Table 3. Band gap of some solids
Material	$E_g$ (eV)
Ba3Si6O12N2	5.25
strontium pyroniobate (Sr2Nb2O7)	3.9
Ni2Mo3O8	1.7
arsenious oxide (As2O3)	4.0
monopotassium phosphate	7.0
Sr2GeGa2S6O	3.15